Ti0.96Cu0.04O2's forbidden gap is 3.06 eV. With a forbidden gap of 1.2 eV, CuTe2Br is a semiconductor. Another example is Cs5Cu3Cl6I2, with a forbidden gap of 3.74 eV. CuRh2Se4 is a metallic conductor, and has no forbidden gap. Cu(NCS)2's forbidden gap is 1.3 eV. It takes 1.72 eV to lift an electron across the forbidden gap of Cu2BaSnSe4. CuCo2S4 is a metal (Eg = 0 eV). BaCu13 is a metal (Eg = 0 eV). BaCeCuS3 has a forbidden gap of approximately 1.8 eV. CuInS1.2Se0.8 exhibits a forbidden gap of 1.16 eV.